| Compound | Eg (eV) |
|---|---|
| RbMoO₃(IO₃) | 3.1 |
| RbAuCl₄ | 2.37 |
| Rb₃Ti₃P₅O₂₀ | 3.54 |
| Rb₂LiVO₄ | 3.8 |
| RbVO₃ | 3.1 |
| RbF | 10.3 |